The bandgap is 1.12 eV for Nb3Cl8, 3.28 eV for Cs3Bi2Cl9, 5.6 eV for Cs2HfCl6, 1.52 eV for Te3Cl2, 2.56 eV for Hg3S2Cl2, 2.5 eV for CsTl0.84Cl3, 2.67 eV for Cs3Bi2Br6.75Cl2.25, 3.0 eV for CrCl3, 3.04 eV for Cs2PbI2Cl2 and 8.0 eV for KClO3.